Gap
- Ba5Ta4O15: 3.9 eV
- Zn3Ta2O8: 4.5 eV
- K3Ta2AsS11: 2.21 eV
- Ta4Pd3Te16: 0 eV
- RbWTaO6: 3.8 eV
- PbTa4O11: 3.8 eV